Rb2TiCu2S4 and Rb3Sb2Br9 have band gaps of 2.19 and 2.48 eV, respectively. RbPb2Br5 ($E_g$ = 3.51 eV) is a wide-gap material. RbZn4As3 is known to have a band gap of around 0.58 eV.